The bandgap of Bi2O3 (α) is 2.85 eV.

For PbBi2O6, $E_g$ = 1.92 eV.

Going from Ba2LaBiO6 to Bi12TiO20, the bandgap rises from 1.6 eV to 3.1 eV.

For Ti3Bi, the bandgap is zero.

For BaBiSe3, $E_g$ = 0.9 eV.

Take the bandgap of BiI to be about 0.14 eV.

For BiPd, the bandgap is zero.

NaBi(WO4)2 has a wider bandgap (3.47 eV) than GdBi2ClO4 (2.34 eV).